Values from experiment

| compound | band gap [eV], lab-measured |
|---|---|
| LaZnAsO (P4/nmm, tetragonal ZrCuSiAs-type, quoted from earlier work) | 1.5 |
| LaCd3P3 (P63/mmc, powder, hexagonal ScAl3C3-type, diffuse reflectance) | 0.7 |
| Si (Fd-3m, diamond cubic, UV-Vis diffuse reflectance) | 1.1 |
| KHfCuSe3 (P21/m, powder, diffuse reflectance) | 1.3 |
| GeV4S8 (F-43m, dc resistivity) | 0.3 |
| CuInS2 (I-42d, optical absorption and thermoreflectance) | 1.5 |
| Li2Ti6O13 (C2/m, powder) | 3.5 |
| ThNF (R-3m, approximate experimental value) | 3.0 |
| SrTmCuS3 (Cmcm, powder, diffuse reflectance) | 2.6 |
| CsPbBr0.9Cl2.1 (Pnma, diffuse reflectance) | 2.7 |
| GaAs0.72Sb0.28 (F-43m, nanostructure, zinc blende, micro-photoluminescence, 4 K) | 1.1 |
| Bi2Te3 (R-3m, rhombohedral tetradymite, spectroscopy (quoted)) | 0.1 |
| SrCu2O2 (I41/amd, film, optical transmittance) | 3.2 |
| SnS0.42Se0.58 (Pnma, diffuse reflectance) | 1.0 |
| TiO2 (I41/amd, powder, anatase, single-beam photoacoustic spectroscopy) | 3.1 |
| AgBi(PSe3)2 (R-3, nanostructure, 50 nm, optical transmittance, 20 K) | 1.6 |
| Al0.54Ga1.46O3 (C2/m, beta-gallia, monoclinic, REELS, 300 K) | 4.9 |
| BiSBr (Pnma, nanostructure, orthorhombic, diffuse reflectance) | 1.8 |
| Ag2HgI4 (I-4, nanostructure, diffuse reflectance) | 2.5 |
| CsSnCl1.5Br1.5 (Pm-3m, diffuse reflectance) | 2.3 |
| V4GaS8 (F-43m, extrapolation of the optical conductivity edge, 300 K) | 0.2 |
| CdSF0.06 (P63mc, film) | 2.4 |
| NiS2 (Pa-3, cubic pyrite, optical spectroscopy) | 0.5 |
| Ti0.988V0.012O2 (I41/amd, doped, anatase, spectroscopic ellipsometry) | 2.9 |
| LaTaN2O (C2/m, optical measurement) | 1.9 |
| Sr2GaSbO6 (I4/m, powder, diffuse reflectance, 295 K) | 3.5 |
| SrIr4In2Ge4 (I-42m, optical) | 0.2 |
| Sn0.94Ge0.06Se (Pnma, nanostructure, diffuse reflectance) | 0.9 |
| ZnTe (F-43m, film, optical absorption edge) | 2.3 |
| LaLuO3 (Ia-3, film, photoconductivity threshold) | 5.4 |
| Sb2Te3 (R-3m, film, rhombohedral tetradymite, Landau level infrared magneto-spectroscopy, 4.2 K) | 0.2 |
| TiCdO3 (R-3, film, 125.07 nm, UV-Vis transmission) | 4.0 |